For Nb2SnC, the energy gap is zero. What is the energy gap of C6Li? It has none, as it is a metal. K2PdC2 and KCdCO3F have energy gaps of 2.55 and 5.11 eV, respectively. How wide is the energy gap in FeC2(SN)2? It's approximately 3.2 eV. TmNi2B2C is a metallic conductor, and has no energy gap.